Experimental results

Researchers measured CdTe (F-43m, room-temperature optical absorption) and found that its band gap is 1.49 eV.

When Y0.90Dy0.05K0.05VO4 (I41/amd, optical absorption / diffuse reflectance) is measured, the band gap is 3.62 eV.

Researchers measured ZnSe (F-43m, film, UV-vis absorption) and found that its band gap is 2.67 eV.

When Zn0.99Fe0.01S (P63mc, nanostructure, UV-visible absorption edge) is measured, the band gap is 3.89 eV.